Zn0.51Mn0.49Ga2Se4 has a band gap of about 2.38 eV. The valence and conduction bands of MgSe are separated by approximately 4.05 eV. What is the band gap of Rb₃AuP₂Se₈? It is 2.22 eV. Take the band gap of Dy₄Ti(SeO)₄ to be about 0.31 eV. With a band gap of approximately 0.91 eV, SnS0.3Se0.7 is a semiconductor. Another example is TlSe, with a band gap of 0.74 eV. Li0.5Ag0.5GaSe2 exhibits a band gap of 2.2 eV. The band gap in EuCdGeSe₄ amounts to around 2.25 eV. The band gap of CuIn2Se3.5 is 1.22 eV. Another example is SnSe0.7Te0.3, with a band gap of around 0.64 eV.